UFe₂Si₂ is a metal, with no energy gap.

The valence and conduction bands of OsSi are separated by about 0.34 eV.

What is the energy gap of Ba0.928Ca0.072Si2? It is 1.17 eV.

Ag₈SiSe₆ is characterized by an energy gap of 0.97 eV.

The energy gap of KYbSiS₄ is 2.34 eV.

CaPtSi₃ is a metal ($E_g$ = 0 eV).